Cs3Sb0.26Bi1.74Cl9
Bandgap: 2.95 eV

Gd2CCl2
Bandgap: 0.39 eV

Nb3Cl8
Bandgap: 1.12 eV

CrCl3
Bandgap: 3.0 eV

DyOCl
Bandgap: 5.72 eV

Hg3Te2Cl2
Bandgap: 2.63 eV

CsPb2Cl3.57Br1.43
Bandgap: 4.1 eV

TlHgCl3
Bandgap: 2.74 eV

RbPb2Cl5
Bandgap: 4.83 eV

Cd4P2Cl3
Bandgap: 2.21 eV